Band gap
- Mg3Sb1.1Bi0.9: 0.24 eV
- magnesium germanium phosphide: 2.0 eV
- Hg3Mg5: 0 eV
- LaMg2: 0 eV
- BaFMgBi: 0.9 eV
- MgEr2S4: 2.38 eV
- magnesium difluoride (MgF2): 12.2 eV
- Cu2MgSiS4: 3.2 eV
- magnesium molybdate (MgMoO4): 4.97 eV
- magnesium telluride: 3.5 eV